Laboratory data

compound	unit cell (lab-measured)
LiO (P63/mmc)	a = 3.164 Å, c = 7.724 Å, 8.37 Å³ per atom
ZrPt8 (I4/mmm, polycrystal)	a = 8.411 Å, c = 3.96 Å